Gap
- AlAu4: 0 eV
- ScAu: 0 eV
- RbPAuSe3: 1.95 eV
- AuGa2: 0 eV
- Au: 0 eV
- CsAu: 2.5 eV
- EuAuSb: 0 eV
- Ta3Au: 0 eV
- LaAuSb2: 0 eV
- EuAu5: 0 eV